Consider Sr(RuO3)2, which has a bandgap of 0.4 eV.

Eg(Sr3Ge2O4Se3) = 2.96 eV.

AgMnO2 has a bandgap of around 1.43 eV.

Lu3Al5O12 has a 7.0 eV bandgap.